Experimental results

When Ga2Te3 (F-43m, powder, cubic zinc blende with disordered cation vacancies, 298 K) is measured, the standard entropy is 214 J/(mol K).